| Crystal | Forbidden gap (eV) |
|---|---|
| RuSbTe | 0.5 |
| CeRu₂Ge₂ | 0 |
| Mo₄Ru₂Se₈ | 1.3 |
| Si₄P₄Ru | 1.9 |
| RuGa₂ | 0.42 |
| RuS1.95 | 1.36 |
| RuS1.96 | 1.38 |
| Nb₂Ru₃ | 0 |
| CeRu₃B₂ | 0 |
| RuS1.92 | 1.29 |